Band-gap energy
- CsEuAsS3: 2.0 eV
- AgBi(PS3)2: 1.7 eV
- silver thioarsenite: 2.0 eV
- HoMo6S8: 0 eV
- Na6Si3S8O: 3.57 eV
- cobalt phosphosulphide (CoPS): 0.4 eV
- BaHf0.365Zr0.635S3: 1.89 eV
- gadolinium(III) sulfide (Gd2S3): 2.55 eV
- SrCdSiS4: 3.61 eV
- Cu0.59Ga0.575Ge0.42S2: 2.41 eV